For Si2Sb2Te5, $E_g$ = 0.62 eV.

The bandgap of La4Sb3 is 0 eV, as it is metallic.

Ca6Sb0.94Bi1.06N2 is known to have a bandgap of approximately 1.1 eV.

With a bandgap of 1.6 eV, tricesium antimonide (Cs3Sb) is a semiconductor.

Sb2Os has a bandgap of 0.2 eV.

BaMn2Sb2 is characterized by a bandgap of 0.41 eV.

Na(FeSb3)4 has no bandgap: it is a metal.

With a bandgap of 1.0 eV, K2CsSb is a semiconductor.

Bi0.6Sb1.4Te3 has a 0.18 eV bandgap.

For Ba2Sb2O2S3, $E_g$ = 2.78 eV.